| Crystal | $E_g$ (eV) |
|---|---|
| Y3Ir | 0 |
| AgYSiS4 | 3.18 |
| yttrium sesquichloride (Y2Cl3) | 1.14 |
| Y2Rh3Sn5 | 0 |